Take the band gap of EuSe to be 1.8 eV.

The band gap in ZnEuGeS₄ amounts to around 2.26 eV.

Eu₂Ga₃Ir is a metallic conductor, and has no band gap.

The band gap in EuO amounts to 1.12 eV.

EuCo₂Si₂ is a metal (E_g = 0 eV).

The band gap is 2.63 eV in ErV₂BiO₈, against 0.28 eV in ErPdSb.

Another example is SrEr₂S₄, with a band gap of around 3.54 eV.

ErMn₆Sn₆ is a metal, with no band gap.

RbEr₂AsS₇ possesses a band gap of around 2.42 eV.